Pu₂TeO₂ exhibits a gap of 0.65 eV. The gap of PuRh₃ is 0 eV, as it is metallic. PuGa₃ has no gap: it is a metal. The accepted value for the gap of Pu₃S₄ is 0.5 eV. PuCoGa₅ has a gap of 0 eV. It is a metal. What is the gap of PuRu₂? It has none, as it is a metal. For GdPt₃Si, the gap is zero. Mn₃Pt is a metal (Eg = 0 eV). PtCoO₂ is a metal (Eg = 0 eV). Another example is Ce₃Pt₃Sb₄, with a gap of 0.08 eV.